Table 1. Forbidden gap of some solids
Material	Eg (eV)
Li₂MnSnSe₄	2.03
PdSn	0
CsInSnS₄	2.92
SnS1.62Se0.38	1.79